For SnS0.1Se0.9, the forbidden gap is approximately 0.86 eV. Another example is HgIn2Se4, with a forbidden gap of 1.45 eV. SnS1.74Se0.26 has a wider forbidden gap (1.92 eV) than TlSbP2Se6 (1.68 eV).